Ti2Co is a metallic conductor, and has no band gap.

Co2GeO4 is a wide-gap material with a band gap of around 3.16 eV.

The band gap of Ce2CoIn8 is 0 eV, as it is metallic.

Co0.6Zn0.4Fe2O4 possesses a band gap of about 1.32 eV.

For Co3Sn2S2, the band gap is zero.

CoSc is a metal, with no band gap.

What is the band gap of Hf3Co(CuS4)2? It is 0.22 eV.

CoP2 is known to have a band gap of 0.34 eV.

What is the band gap of CoBi3? It has none, as it is a metal.

LuGa5Co is a metallic conductor, and has no band gap.